For PdP2, the band gap is 0.65 eV. Li6PS5I possesses a band gap of 3.91 eV.